Values from experiment

LiAlSi2O6 (C2/c) | measured | unit cell 9.74 Å³ per atom
NaLa(WO4)2 (I41/a) | measured | unit cell a = 5.359 Å, c = 11.656 Å
YbRh1.46Co0.54Si2 (I4/mmm) | measured | unit cell a = 3.979 Å, c = 9.804 Å
Sr3Sc2O5Fe2As2 (I4/mmm, powder, tetragonal layered Sr3Sc2O5Cu2S2 type) | measured | unit cell a = 4.069 Å, c = 26.876 Å